Take the band gap of trithorium tetraphosphide (Th3P4) to be approximately 0.43 eV.

Fe3Th7 is a metal (Eg = 0 eV).

What is the band gap of CuTh2? It has none, as it is a metal.

Th3Al2 has no band gap: it is a metal.

Thorium monocarbide is a metal (Eg = 0 eV).

For ThTl3, the band gap is zero.

Thorium(IV) nitride is a semiconductor whose band gap is around 1.7 eV.

With a band gap of 3.79 eV, thorium nitride chloride is a wide-gap material.

The band gap of SeTh is 0 eV, as it is metallic.

How wide is the band gap in thorium nitride fluoride? It's 3.0 eV.